Some typical values of the energy gap are 3.17 eV for Ti0.995Cu0.005O2 and 0 eV for Ti6Sn5.